The band gap of cesium magnesium iodide is around 4.8 eV.

For RbPb₂Br₄I, Eg = 2.94 eV.

Take the band gap of ditellurium iodide (Te₂I) to be approximately 0.69 eV.

Lithium iodate is a wide-gap material with a band gap of around 4.37 eV.

Another example is antimony(III) iodide, with a band gap of 2.3 eV.

The valence and conduction bands of CuTe₂I are separated by 1.2 eV.

SnSe0.87S0.1I0.03's band gap is 0.93 eV.

Cu₂I₂Se₆ possesses a band gap of around 1.95 eV.

The valence and conduction bands of plumbous iodide (PbI₂) are separated by 2.32 eV.

Lutetium triiodide exhibits a band gap of 4.2 eV.